The band gap of CaNi2 is 0 eV, as it is metallic. For Ca2.5Sr0.5Ti2O7, the band gap is 3.9 eV. The band gap in dicalcium stannate (Ca2SnO4) amounts to 5.05 eV. The accepted value for the band gap of CaZn2N2 is about 1.9 eV. The valence and conduction bands of calcium metastannate are separated by approximately 4.4 eV. CaCuO2 has a 1.5 eV band gap.